europium orthoniobate
Band gap: 4.73 eV

pentaniobium trisilicide (Nb5Si3)
Band gap: 0 eV

niobium monophosphide
Band gap: 0 eV

NbCu3Se4
Band gap: 2.14 eV

LiNb0.11Ta0.89O3
Band gap: 4.01 eV

NbPtGe
Band gap: 0 eV

NbNi2Ga
Band gap: 0 eV

niobium monoboride
Band gap: 0 eV

cerium niobate (CeNbO4)
Band gap: 3.25 eV

GaNb4Se8
Band gap: 0.12 eV